Fe3Se4 is a metal, with no bandgap. FeTa3S6 has a bandgap of 0 eV. It is a metal. Fe2B2O5 is a wide-gap material whose bandgap is 3.6 eV. Lu2Fe3Si5 is a metal (E_g = 0 eV). Ta7Fe3B8 has no bandgap: it is a metal. The bandgap in FeSi4P4 amounts to 1.18 eV. Take the bandgap of Fe2SiSe4 to be around 0.66 eV. The bandgap of Fe3Sc2Si5 is 0 eV, as it is metallic. Fe2P is metallic, so its bandgap is 0 eV. CrFeO3 possesses a bandgap of approximately 1.67 eV.